Some typical values of the band gap are 2.72 eV for Pb3Nb2O8 and 2.59 eV for Bi5O7I.